The energy gap of BaMgF4 is 9.5 eV. BaCu3GaS4 possesses an energy gap of approximately 2.2 eV. With an energy gap of about 2.62 eV, Cu2BaSiSe4 is a semiconductor. The energy gap in Ba2Cr4GeSe10 amounts to approximately 0.64 eV. BaSiN2 has a 4.1 eV energy gap. What is the energy gap of Ba2Mo15Se19? It has none, as it is a metal.